YIr2Si2 is a metal (E_g = 0 eV). For CaMgSi, the band gap is around 0.26 eV. IrSi3 is metallic, so its band gap is 0 eV. EuIr2Si2 is a metal, with no band gap. What is the band gap of Cu2SrSiS4? It is 3.04 eV. Si0.068Ge0.916Sn0.016 is a semiconductor whose band gap is 0.71 eV.